| Compound | Bandgap (eV) |
|---|---|
| Ge₃Rh₅ | 0 |
| CsGeB₃O₇ | 5.76 |
| CaGe₃ | 0 |
| Cs₂CdGe₃S₈ | 3.38 |
| C₈H₆Cl₂N₂ | 3.8 |
| C₆H₆ | 8.0 |